Laboratory data

Experiment gives Na2SiO3 (Cmc21, 298 K) a heat capacity of 111.8 J/(mol K).
Experiments find that FeBr2 (P-3m1, 298.15 K) has a heat capacity of 79.74 J/(mol K).
Experiments find that NiCl2 (R-3m, 298.15 K) has a heat capacity of 71.7 J/(mol K).
Experiment gives PbI2 (P-3m1, 298.15 K) a heat capacity of 77.4 J/(mol K).
Experiment gives HgO (Pnma, 298.15 K) a heat capacity of 44.1 J/(mol K).
Experiment gives Ru (P63/mmc, 298.15 K) a heat capacity of 24.1 J/(mol K).
Experiments find that Be (P63/mmc, 298.15 K) has a heat capacity of 16.4 J/(mol K).
Experiment gives C3H12BN (R3m, 298.15 K) a heat capacity of 173.7 J/(mol K).
Experiment gives AgCl (Fm-3m, 300 K) a heat capacity of 53 J/(mol K).
Experiments find that AlI3 (P21/c, 298.15 K) has a heat capacity of 98.72 J/(mol K).
Experiment gives PbCO3 (Pnma, 298.15 K) a heat capacity of 87.4 J/(mol K).
Experiments find that NiSO4 (Cmcm, 298.15 K) has a heat capacity of 97.62 J/(mol K).
Experiments find that K2SnCl6 (Fm-3m, 298.15 K) has a heat capacity of 221.1 J/(mol K).
Experiments find that SrO (Fm-3m, 298.15 K) has a heat capacity of 45 J/(mol K).
Experiments find that CaCO3 (Pnma, 298.15 K) has a heat capacity of 82.3 J/(mol K).
Experiment gives KI (Fm-3m, 298.15 K) a heat capacity of 52.9 J/(mol K).
Experiments find that MnSO4 (Cmcm, 298.15 K) has a heat capacity of 100.5 J/(mol K).
Experiments find that NaVO3 (C2/c, 298 K) has a heat capacity of 97.6 J/(mol K).
Experiment gives NaReO4 (I41/a, 298.15 K) a heat capacity of 119 J/(mol K).
Experiment gives FeSi (P213, 297.99 K) a heat capacity of 48.18 J/(mol K).
Experiments find that NaN3 (R-3m, 298.15 K) has a heat capacity of 76.6 J/(mol K).
Experiment gives Gd2Sn2O7 (Fd-3m, powder, 298.15 K) a heat capacity of 214.4 J/(mol K).
Experiments find that Cu6Sn5 (C2/c, polycrystal, 295 K) has a heat capacity of 278.9 J/(mol K).
Experiments find that CH2N4 (P1, 298.15 K) has a heat capacity of 76.51 J/(mol K).
Experiments find that PtS2 (P-3m1, 298.15 K) has a heat capacity of 65.91 J/(mol K).
Experiments find that KLa(PO3)4 (P21, monoclinic long-chain polyphosphate (type III), 298 K) has a heat capacity of 288.9 J/(mol K).
Experiments find that Cu2Cl2O (Fddd, 298 K) has a heat capacity of 116.8 J/(mol K).
Experiment gives ZnSe (F-43m, 300 K) a heat capacity of 51.96 J/(mol K).
Experiments find that TiN (Fm-3m, 300 K) has a heat capacity of 37.2 J/(mol K).
Experiments find that LiGaS2 (Pna21, 300 K) has a heat capacity of 90.08 J/(mol K).
Experiments find that NbB2 (P6/mmm, 298.16 K) has a heat capacity of 49.41 J/(mol K).
Experiments find that Tb2Hf2O7 (Fd-3m, powder, pyrochlore (with anion disorder), 300 K) has a heat capacity of 224.9 J/(mol K).